The valence and conduction bands of Li2Co(WO4)2 are separated by 2.96 eV. What is the band gap of PtCoO2? It has none, as it is a metal. The band gap of Co3Sn2S2 is 0 eV, as it is metallic. Ce2CoIn8 is a metallic conductor, and has no band gap.